| Compound | Gap (eV) |
|---|---|
| Bi2Pd(SeO3)4 | 2.06 |
| LiMo6Se8 | 0 |
| CuGaSe2 | 1.68 |
| MnPSe3 | 2.27 |
| Al2CdSe4 | 2.95 |
| AgAlSnSe4 | 1.85 |
| PdSbSe | 0 |
| TaAgSe2O7 | 3.55 |
| Cu2.95SbSe4 | 0.29 |
| SnSe2 | 1.0 |